Reported measurements

- Mn3ZnC (Pm-3m, powder): Ordered moment per Mn atom in the non-collinear, antiferromagnetically coupled Mn layers of the low-temperature ferrimagnetic state of Mn3ZnC: value (measured) 2.7 muB per Mn atom